Experimental results

Task: give the experimental result for Ga3Np (Pm-3m, below about 50 K, by neutron diffraction and Mössbauer spectroscopy, on a single crystal).
Answer: direction of the moments along [111]

Q: What direction of the moments has been measured for MgMnGe (P4/nmm, at 2 K, by neutron diffraction)?
A: in the basal plane.

Q: What direction of the moments has been measured for NaNiO2 (C2/m, by neutron diffraction)?
A: 80° from the plane of the nickel layers.

Task: give the experimental result for LuNiO3 (Pnma, at 2 K, by neutron diffraction, on a powder).
Answer: direction of the moments perpendicular to the 5.5 Å axis